Experimental results

SrCuSeF (P4/nmm) was studied experimentally, and its unit cell equals a = 4.063 Å, c = 8.842 Å, 18.25 Å³ per atom.
As measured, C14H20Cl2Cu3N4O12 (P21/c, 100 K) is found to have a unit cell of 10.00 Å³ per atom.
As measured, AgGaS2 (I-42d) is found to have a unit cell of a = 5.74 Å, c = 10.27 Å.
As measured, Nd0.4Sm0.4Eu0.4Gd0.4Er0.4Zr2O7 (Fd-3m, pyrochlore) is found to have a unit cell of a = 10.567 Å.